Table 9. Band gap of some solids
Material	$E_g$ (eV)
lanthanum sulfofluoride	2.8
AgTlS2	1.1
dineodymium trisulfide	2.65
Cu2GeS1.8Se1.2	1.43